Experimental results

SrBi3 (Pm-3m) by measurement -> unit cell a = 5.05 Å
RbClO3 (R3m) by measurement -> unit cell a = 6.092 Å, c = 8.173 Å, 17.51 Å³ per atom
BaEr2NiO5 (Immm) by measurement -> unit cell a = 3.747 Å, b = 5.729 Å, c = 11.275 Å, 13.45 Å³ per atom
Ti2Co (Fd-3m, powder, 295 K) by measurement -> unit cell a = 11.278 Å
KFeCl4 (P21, 293 K) by measurement -> unit cell 29.37 Å³ per atom
PrNi2 (Fd-3m) by measurement -> unit cell a = 7.27 Å, 16.01 Å³ per atom
Cr0.34Re0.66O2 (P42/mnm, 293 K) by measurement -> unit cell a = 4.689 Å, c = 2.836 Å
ZrMo2 (Fd-3m) by measurement -> unit cell a = 7.588 Å, 18.20 Å³ per atom
Bi4Pb7Se13 (C2/m, 300 K) by measurement -> unit cell 28.80 Å³ per atom
LuAuSn (F-43m) by measurement -> unit cell a = 6.565 Å
CoP2H11C3NO8 (P-1, 293 K) by measurement -> unit cell 8.70 Å³ per atom
H2C2N (Pna21, 230 K) by measurement -> unit cell a = 11.66 Å, b = 9.48 Å, c = 3.777 Å, 10.44 Å³ per atom
LaNi5 (P6/mmm) by measurement -> unit cell a = 5.013 Å, c = 3.987 Å, 14.46 Å³ per atom
In0.988Pd2.844Cu0.168 (I4/mmm) by measurement -> unit cell a = 4.123 Å, c = 7.31 Å
Ti2AlN (P63/mmc, powder) by measurement -> unit cell a = 2.989 Å, c = 13.615 Å
YNi4.25Ga0.75 (P6/mmm) by measurement -> unit cell a = 4.914 Å, c = 4.036 Å
Sr3Ge2B6O16 (P-1, 293 K) by measurement -> unit cell 10.87 Å³ per atom
K2Cr2O7 (P-1, 296 K) by measurement -> unit cell 16.50 Å³ per atom
EuAgP4O12 (P21/c, 298 K) by measurement -> unit cell 13.16 Å³ per atom
La0.743Fe2.74Co1.26Sb12 (Im-3, 296 K) by measurement -> unit cell a = 9.097 Å
EuIrP (P213) by measurement -> unit cell a = 6.272 Å
ReH4NO4 (I41/a, 80 K) by measurement -> unit cell a = 6.003 Å, c = 12.412 Å, 11.18 Å³ per atom
AgHg2NO5 (Pnma) by measurement -> unit cell a = 6.201 Å, b = 6.701 Å, c = 12.675 Å, 14.63 Å³ per atom
K2Mn2P2O7F2 (Pbcn) by measurement -> unit cell a = 6.899 Å, b = 11.318 Å, c = 10.645 Å, 13.85 Å³ per atom
Ca2ScTaO6 (P21/c, powder) by measurement -> unit cell a = 5.511 Å, b = 5.641 Å
Gd2NCl3 (Pbcn, powder) by measurement -> unit cell c = 6.14 Å
ZnFe8Co3O16 (Fd-3m, 295 K) by measurement -> unit cell a = 8.394 Å
AuSeBr (Pnma) by measurement -> unit cell a = 6.77 Å, b = 12.22 Å, c = 7.38 Å, 25.44 Å³ per atom
Co (Fm-3m) by measurement -> unit cell a = 3.548 Å, 11.17 Å³ per atom
C3H2O (P-1) by measurement -> unit cell 9.79 Å³ per atom
C10H6BBr (P21/c, 123 K) by measurement -> unit cell 11.03 Å³ per atom
Yb2Ti2O7 (Fd-3m) by measurement -> unit cell a = 10.091 Å, 11.68 Å³ per atom